Some typical values of the band gap are 4.61 eV for GaTaO₄ and 0.17 eV for GaV₄Se₈.